ScV₆Sn₆ has a bandgap of 0 eV. It is a metal. For Sc₂S₃, $E_g$ = 2.8 eV.